Reported measurements

When Sr3ZnIrO6 (R-3c, powder, rhombohedral A3BB'O6 chain structure, for Ir, 1.5 K) is measured, the ordered moment is 0.87 μB.
When UPdSn (P63mc, antiferromagnetic phase, for U) is measured, the ordered moment is 2 μB.
When Ba3SbFe3Si2O14 (P321, powder, for Fe, 1.8 K) is measured, the ordered moment is 4.3 μB.
When Sr2YbRuO6 (P21/c, powder, monoclinic ordered double perovskite, for Yb, 2 K) is measured, the ordered moment is 0.54 μB.
When Cr0.998Fe0.002O2 (P42/mnm, for Cr, 1.5 K) is measured, the ordered moment is 2.1 μB.
Researchers measured Ca2CoTeO6 (P21/c, at 2.2 K, by neutron diffraction, on a powder, for Co) and found that its ordered moment is 2.4 μB.
When NdCoAsO (P4/nmm, powder, tetragonal ZrCuSiAs type, for Co, 0.3 K) is measured, the ordered moment is 0.32 μB.
Researchers measured EuMnBi2 (I4/mmm, tetragonal layered AMnBi2 type, for Eu, 1.4 K) and found that its ordered moment is 7 μB.
Researchers measured Mn3(SeO3)3H2O (P-1, powder, triclinic selenite hydrate, for Mn, 2 K) and found that its ordered moment is 4.3 μB.
Researchers measured CeRh0.4Co0.6In5 (P4/mmm, for Ce) and found that its ordered moment is 0.3 μB.
When Fe (Im-3m, for Fe) is measured, the ordered moment is 2.2 μB.
When TbCo4B (P6/mmm, for Co) is measured, the ordered moment is 1.6 μB.
Researchers measured Eu0.8La0.2FeAs2 (P21/m, doped, 112-type monoclinic, for Fe, 6 K) and found that its ordered moment is 0.84 μB.
Researchers measured Sr2Cr3(AsO)2 (I4/mmm, powder, for Cr, 4 K) and found that its ordered moment is 3.1 μB.
When La2NiO4 (Cmce, roughly, by neutron diffraction, for Ni) is measured, the ordered moment is 1.7 μB.